TiOCl is known to have a bandgap of about 1.8 eV.

Another example is PbClF, with a bandgap of 5.2 eV.